CeAl2 is metallic, so its gap is 0 eV. The gap of CeTiGe is 0 eV, as it is metallic. CePt5 has a gap of 0 eV. It is a metal. CeNiIn4 has a gap of 0 eV. It is a metal.